For Rb2SnCl6, E_g = 4.42 eV. Sr2SnS5 has a 2.38 eV forbidden gap.